Band gap
- Sr4V2(Se2O7)3: 2.66 eV
- Sr2MgWO6: 3.6 eV
- Sr0.95Ti0.95Cu0.05O3: 3.27 eV
- H2O: 7.4 eV
- Ag2O: 1.2 eV
- Gd2Ti2O7: 3.5 eV
- LaVO4: 3.5 eV
- Ba2TeO: 2.93 eV
- ScNb(PbO3)2: 3.2 eV
- Bi6Fe2Ti3O18: 2.5 eV